CuCl exhibits a band gap of 3.4 eV. The accepted value for the band gap of Cs2UCl6 is around 3.17 eV.